Laboratory data

[experimental] Cu3Bi(SeO3)2O2Cl (Pnma, powder, antiferroelectric orthorhombic Pcmn, Pcmn setting, 10 K): unit cell = a = 6.35 Å, b = 9.627 Å, c = 14.426 Å
[experimental] SrMn2V2O8 (I41cd, powder, tetragonal, SrNi2V2O8 type): unit cell = a = 12.442 Å, c = 8.683 Å
[experimental] C9H5ClNO2 (P21/c, 300 K): unit cell = 10.73 Å³ per atom
[experimental] B2O3 (Cmc21, powder): unit cell = a = 7.804 Å
[experimental] LaNdCo10 (P6/mmm): unit cell = a = 5.07 Å, c = 3.98 Å
[experimental] CuCrSnS4 (Fd-3m, 96.36% dense, 300 K): unit cell = a = 10.172 Å
[experimental] DyAlGe (Cmcm, powder, 295 K): unit cell = a = 4.028 Å, b = 10.369 Å, c = 5.734 Å
[experimental] La1.4Ba0.6NiO4.08 (I4/mmm): unit cell = a = 3.847 Å, c = 12.888 Å
[experimental] SiPd (Pnma): unit cell = a = 5.617 Å, b = 3.391 Å, c = 6.153 Å, 14.65 Å³ per atom
[experimental] Ba0.996La0.004Ti0.998Fe0.002O3 (P4mm, doped, tetragonal perovskite, 300 K): unit cell = a = 3.992 Å, c = 4.031 Å
[experimental] AlNi0.6Cu0.4 (Pm-3m): unit cell = a = 2.907 Å
[experimental] PuPt2 (Fd-3m): unit cell = a = 7.633 Å, 18.53 Å³ per atom
[experimental] Hg3SO6 (P31): unit cell = a = 7.048 Å, c = 10.019 Å, 14.37 Å³ per atom
[experimental] Si2Hg6O7 (C2/m, powder): unit cell = a = 11.725 Å, b = 7.698 Å, c = 5.967 Å
[experimental] CH7N2CdCl3 (P-1, triclinic, edge-sharing double chains): unit cell = a = 3.866 Å, b = 9.352 Å, c = 10.079 Å
[experimental] TlCuZrS3 (Cmcm): unit cell = a = 3.726 Å, b = 13.987 Å, c = 9.783 Å
[experimental] BaWO4 (I41/a, polycrystal, 97% dense): unit cell = a = 5.629 Å, c = 12.728 Å
[experimental] BiTeCl (P63mc, powder, hexagonal layered BiTeCl): unit cell = c = 12.39 Å
[experimental] C16H22N2O4S (P1, 173 K): unit cell = a = 5.207 Å, b = 5.876 Å, c = 15.339 Å
[experimental] HoCuGe (P63mc, polycrystal, 300 K): unit cell = c = 7.16 Å
[experimental] CaV2O6 (C2/m, powder): unit cell = a = 10.063 Å, b = 3.674 Å, c = 7.04 Å
[experimental] C14H18Br2N2Pd (P-1, 100 K): unit cell = 10.39 Å³ per atom
[experimental] CrH5C4O8 (P-1, 298 K): unit cell = 10.92 Å³ per atom
[experimental] Mg0.9Fe0.1SiO3 (Pnma, powder, orthorhombic perovskite, Pbnm setting): unit cell = a = 4.798 Å, b = 4.945 Å, c = 6.923 Å
[experimental] Ca3FeRhO6 (R-3c): unit cell = a = 9.188 Å, c = 10.775 Å, 11.94 Å³ per atom
[experimental] Fe2P (P321): unit cell = a = 5.852 Å, c = 3.453 Å, 11.38 Å³ per atom
[experimental] Tb2S3 (Pnma): unit cell = a = 10.679 Å, b = 3.881 Å, c = 10.491 Å
[experimental] Li3VOF5 (Pna21, orthorhombic, related to alpha-Li3AlF6, Pna21 setting, 298 K): unit cell = a = 5.117 Å, b = 8.612 Å, c = 9.346 Å
[experimental] BiCu2.4Mn4.6O12 (Im-3, 300 K): unit cell = a = 7.324 Å
[experimental] Dy2Ti2O7 (Fd-3m, cubic pyrochlore): unit cell = a = 10.112 Å
[experimental] Al1.79Ga0.21O3 (R-3c): unit cell = a = 4.788 Å, c = 13.051 Å
[experimental] TaCl5 (C2/m, 193 K): unit cell = 26.38 Å³ per atom